Experimental results

Experiments find that AgBr (Fm-3m) has an electron mass of 0.215 m_e.